Reported measurements

- C (Fd-3m): Relative expansion of the diamond lattice constant per unit atomic fraction of single substitutional nitrogen, (Δa/a)/c_N; positive means the lattice expands (±0.02; measured at about 88 ppm N): value (lab-measured) 0.14 Δa/a per atomic fraction of N